Band gap
- CeRuSi: 0 eV
- Ru2Th: 0 eV
- ruthenium diboride: 0 eV
- ruthenium metal (Ru): 0 eV
- Al2Ru: 0.3 eV
- CeRu3Si2: 0 eV
- Ge13Lu3Ru4: 0 eV
- LaRu2: 0 eV
- ruthenium(IV) sulfide (RuS2): 1.3 eV
- RuGa2: 0.42 eV